Measured properties

According to lab measurements, MgAs4 (P41212) has a unit cell of a = 5.385 Å, c = 15.798 Å, 22.91 Å³ per atom.
According to lab measurements, CaFe0.68Rh1.32Si2 (I4/mmm, 293 K) has a unit cell of a = 4.061 Å, c = 9.937 Å.
According to lab measurements, H6C3O (P3221, 173 K) has a unit cell of a = 10.183 Å, c = 10.796 Å, 8.08 Å³ per atom.
According to lab measurements, Co3Sn0.6In1.4S2 (R-3m, 298 K) has a unit cell of a = 5.315 Å, c = 13.558 Å.
In the laboratory, CrFeCoNi (Fm-3m) shows a unit cell of a = 3.575 Å.
According to lab measurements, C6H9O2N3 (P21, 295 K) has a unit cell of 9.02 Å³ per atom.
According to lab measurements, NdP5O14 (P21/c, 180 K) has a unit cell of 12.81 Å³ per atom.
According to lab measurements, CO2N2Cl (P21/c, 150 K) has a unit cell of 14.42 Å³ per atom.